DyOCl is an insulator with a bandgap of 5.72 eV.

Bi0.6Dy0.4VO4's bandgap is 2.62 eV.

For DyCrO₃, Eg = 3.28 eV.

The bandgap in TlDyP₂Se₆ amounts to about 2.03 eV.

The bandgap in DyNiSb amounts to around 0.13 eV.

It takes around 3.72 eV to lift an electron across the bandgap of DyVO₄.